The accepted value for the band gap of CsPbBrCl2 is about 2.88 eV. Cesium lithium yttrium bromide has a band gap of 5.7 eV.